Experimental results

## Cs2AgBiBr6 (Fm-3m, film): Indirect (Tauc) band gap of the film with less Ag/Bi rock-salt order, X-ray superlattice intensity ratio I(111)/I(022) = 0.321. A better-ordered film in the same study (ratio 0.413) has 2.45 eV
Experimental results
value: 2.39 eV

## LaScO3 (Pnma, powder): Apparent activation energy of oxygen diffusion in LaScO3 whose oxygen vacancies (nominally 0.045 per formula unit, doubly ionised) are created by replacing 9% of La with Sr; a vacancy transport energy, not a formation energy
Experimental results
value: 1.2 eV

## Ba(CdP)2 (P-3m1, powder): Approximate photon energy of the weak sub-gap defect photoluminescence peak of undoped BaCd2P2, lying below the band-to-band peak at 1.46 eV. The source identifies neither the defect nor its concentration
Experimental results
value: 1.25 eV

## CsCl (Pm-3m): Photon energy of the lower of two luminescence bands from excitons localized at iodine impurity ions in CsCl (emission after lattice relaxation, not an absorption level or the band gap; iodine content not stated)
Experimental results
value: 3.96 eV

## SiC (R3m, 15-layer polytype): Photon energy of the V2 zero-phonon luminescence line of the negatively charged silicon vacancy (spin 3/2) in 15R-SiC (an internal transition of the defect; one of several inequivalent Si sites, site not assigned)
Experimental results
value: 1.399 eV

## CaF2 (Fm-3m, 300 K): Photon energy of the higher of two partly resolved ultraviolet absorption maxima (the other is at 6.2 eV) that Cr doping adds inside the gap of CaF2, tentatively assigned to Cr2+ (300 K, 0.3 to 2 mol% Cr in the melt); not a band gap
Experimental results
value: 6.45 eV

## SrTiO3 (Pm-3m): Activation energy for diffusion of K in undoped single-crystal SrTiO3 by the pathway assigned to vacancies, most likely Sr vacancies (Arrhenius barrier for K transport, positive; not a substitution energy; K introduced from the surface by a low-energy ion beam)
Experimental results
value: 1.74 eV

## CdTe (F-43m, film, zincblende, 80 K): shear deformation potential b
Experimental results
value: -0.91 eV

## TiSi2 (Cmcm, film): Activation energy (kinetic barrier, not an enthalpy) of the C49-to-C54 transition in arsenic-containing polycrystalline TiSi2 films formed on Si implanted with 2e15 As/cm2; the barrier rises with arsenic content, to 7.8 eV at 5e15 As/cm2
Experimental results
value: 3.5 eV

## GaSe (P63/mmc): Photon energy of the lower of two sub-gap absorption features attributed to boron impurity states in GaSe with nominally 0.3% of the Ga (not Se) replaced by B
Experimental results
value: 1.05 eV

## Na (Im-3m, polycrystal, 295 K): Bulk plasmon energy of bcc Na at a pressure of 7.7 GPa, extrapolated to zero wavevector, up from 5.82 eV at 1.0 GPa (screened by the ion cores, so not the unscreened Drude value)
Experimental results
value: 6.8 eV

## CdTe (F-43m, 5 K): Photon energy of the near-band-edge iodine-donor radiative recombination at 5 K in CdTe doped with iodine to about 1e17 electrons per cm3 (an absolute energy, not a shift; it lies below the band gap by the donor's ionisation energy)
Experimental results
value: 1.593 eV

## CaF2 (Fm-3m, 10 K): Photon energy of the second Cd2+ absorption band in CaF2 with dilute Cd on Ca sites (about 0.1-0.3 mol%), at 10 K, seen as a dip in the luminescence excitation spectrum. Assigned to transitions from fluorine states to Cd p levels; it lies above the first Cd band at 9.25 eV
Experimental results
value: 10.58 eV

## NiMoO4 (P2/c, polycrystal): Direct band gap (the gap itself, not a shift) of wolframite-type omega-NiMoO4 (P2/c) at room temperature and ambient pressure (0 GPa), recovered after quasi-hydrostatic compression to about 20 GPa; the same value is reported at 15 GPa
Experimental results
value: 1.7 eV

## WSeS (P3m1, 1 layer): Optical gap (photoluminescence peak) at room temperature of a WSSe monolayer on SiO2/Si with equal S and Se mixed at random over the chalcogen sites; an absolute energy, not a shift from the Janus order
Experimental results
value: 1.77 eV

## PbTe0.65Se0.35 (Fm-3m, rock salt, 300 K): direct gap bowing of (PbTe)0.65-z(PbSe)0.35(PbS)z; sign as printed
Experimental results
value: -0.08326 eV

## Ta4GaSe8 (F-43m, polycrystal): Activation energy of electrical conduction between 250 and 320 K when all Ta is replaced by Nb (GaNb4Se8), up from 0.16 eV in GaTa4Se8
Experimental results
value: 0.19 eV

## Cu2O (Pn-3m, 6 K): Volume deformation potential dEg/dlnV of the band gap of Cu2O, from the gap's measured shift under hydrostatic pressure up to 8.5 GPa at 6 K; negative means the gap widens as the volume shrinks
Experimental results
value: -1.38 eV

## SrO (Fm-3m): Approximate peak photon energy of the optical absorption band that the singly positive oxygen vacancy (F+ centre, one trapped electron) adds inside the band gap of SrO
Experimental results
value: 3.1 eV

## InSb (F-43m): Band-gap bowing parameter b of zinc-blende InSb(1-x)P(x), with Eg = (1-x)Eg(InSb) + x Eg(InP) - b x(1-x); positive b means the gap lies below the linear interpolation. Uncertainty 0.08 eV, the same at 10 and 300 K
Experimental results
value: 1.52 eV

## TiH2 (Fm-3m): Effective activation enthalpy for hydrogen diffusion in TiH2.02, with almost no H vacancies, where processes other than jumps into vacant tetrahedral sites contribute; up from 0.55 eV in vacancy-rich TiH1.65
Experimental results
value: 0.92 eV

## GaSe (P63/mmc): Energy of the acceptor level in In-doped GaSe, measured upward from the valence band maximum
Experimental results
value: 0.21 eV

## GaN (P63mc): Depth below the conduction-band minimum of GaN of the E3 electron trap, assigned to Fe on the Ga site because its density follows the Fe content over (0.4-12)e15 per cm3
Experimental results
value: 0.58 eV

## C (Fd-3m): Approximate activation energy of hole conduction from the boron acceptor level above the valence band top in diamond, for 1e17 to 1e19 B per cm3
Experimental results
value: 0.35 eV